Values from experiment

[experimental] Fe3Si (Fm-3m, powder, 77 K): Magnitude of the 57Fe hyperfine field (a proxy for the local moment, not the moment itself) at the Fe site with 8 Fe neighbours in D03 Fe3Si(1-x)Ge(x) with all Si replaced by Ge (x = 1); it rises with x from 33.4 T in Fe3Si: value = 34.7 T